LiBO2 has a wider forbidden gap (7.56 eV) than DyVO4 (3.72 eV).